Reported measurements

compound & method & value [eV] \\
\hline
CdCu2SnS4 (I-42m, film): Band gap of a Cu2CdSnS4 film with nominally 1 at% Na added as NaCl to the precursor, unchanged from the 1.44 eV of the film with no added Na (both films also take up Na from the soda-lime glass; the Na site is not established) & experiment & 1.44 \\
AlN (P63mc, film): Activation energy for migration of interstitial (not substitutional) Na in AlN: lower end of the 2.0 to 3.1 eV range estimated from the measured change of Na from interstitial to Al sites on annealing at 600 to 900 °C & experiment & 2 \\
GeO2 (P42/mnm, film): Band-gap bowing parameter b of rutile GexSn1-xO2, in Eg = x Eg(GeO2) + (1-x) Eg(SnO2) - b x(1-x); positive b means the gap lies below the linear interpolation. Fitted to films with x = 0 to 0.96, with the ends fixed at 4.68 eV (GeO2) and 3.81 eV (SnO2) & experiment & 1.2 \\
CaF2 (Fm-3m): Depth of the ground state of divalent Ce (Ce2+, a dilute impurity on the Ca site, amount not stated) below the CaF2 conduction-band bottom; positive means inside the gap. Experimental value quoted from Radzhabov (2001); the quoting authors assign it to Ce2+ next to an anion vacancy & experiment & 1.9 \\
KBiS2 (R-3m, film): Indirect optical gap of a nanocrystalline KBiS2 film with K and Bi ordered in alternate layers (rhombohedral, R-3m). It is lower than the 1.42 eV that the same indirect Tauc fit gives for a cation-disordered cubic film & experiment & 1.29 \\
TlI (Pm-3m): Optical band gap of bulk TlI in the orthorhombic (Cmcm) structure (the value for the Cmcm phase itself, not a difference from the CsCl type) & experiment & 2.86 \\
SiC (P63mc, 4-layer polytype, film): depth below the conduction band edge of the (-/0) acceptor level of the carbon vacancy in 4H-SiC, Z1 trap, assigned to the hexagonal site & experiment & 0.48 \\
C (Fd-3m): Thermal (adiabatic) ionisation energy of the dilute single substitutional nitrogen donor in diamond: depth of the (+/0) level below the conduction band minimum (positive means below the band edge) & experiment & 1.7 \\
WSeS (P3m1, nanostructure, 1 layer, 4 K): Optical gap (neutral A exciton) at 4 K of an hBN-encapsulated WSSe monolayer in the Janus order, with all S on one face and all Se on the other; an absolute energy, not a shift from the random alloy & experiment & 1.893 \\
ZnS (F-43m, film, 295 K): Band-gap bowing parameter b of ZnS1-xTex at room temperature: the x^2 coefficient of the fit Eg(x) = 3.73 - 5.27x + 3.80x^2 eV to measured gaps, x being the fraction of S replaced by Te; positive means the gap lies below the straight line between ZnS and ZnTe & experiment & 3.8 \\
RbI (Fm-3m): Threshold photon energy (near-infrared edge) of the F' absorption band (I vacancy holding two electrons, the negatively charged vacancy) in RbI & experiment & 0.55 \\
AgBr (Fm-3m): Formation energy of one silver Frenkel pair in AgBr (a separated Ag vacancy plus Ag interstitial); positive means it costs energy & experiment & 1.06 \\